Reported measurements

| composition | unit cell, measured |
|---|---|
| TiS2 (P-3m1, powder) | a = 3.4 Å |
| YBa2Cu4O8 (Cmmm, ceramic, orthorhombic Y124, Ammm, Ammm setting) | a = 3.842 Å, c = 27.235 Å |
| SrCo2V2O8 (I41cd) | a = 12.267 Å, c = 8.424 Å |
| Cu2ZnGe0.5Si0.5Se4 (Pmn21, 295 K) | a = 7.852 Å, b = 6.745 Å, c = 6.461 Å |
| SrCuO2 (P4/mmm, powder) | a = 3.926 Å, c = 3.432 Å |
| CeAsO4 (P21/c, 293 K) | 13.64 Å³ per atom |
| K3Mo4P4O22 (P21/c) | 13.89 Å³ per atom |
| LiLa(WO4)2 (I41/a, 298 K) | a = 5.335 Å, c = 11.574 Å |